What is the bandgap of SrY2S4? It is 3.1 eV. Pd2YSn has no bandgap: it is a metal. For YCo2, the bandgap is zero. YB2 is a metallic conductor, and has no bandgap. CuY is a metal (E_g = 0 eV). The conduction band of Xe lies 9.3 eV above its valence band.